| Crystal | Band gap (eV) |
|---|---|
| Ba0.5Sr0.5Nb2O6 | 3.4 |
| FeNb₂O₆ | 2.08 |
| MgNb₂O₆ | 4.2 |
| Nb₃In | 0 |
| NbI₅ | 1.0 |
| SbNbO₄ | 3.1 |
| NbC | 0 |
| Nb₆Sn₅ | 0 |
| NbMg₂ | 0 |
| NbBr₅ | 2.0 |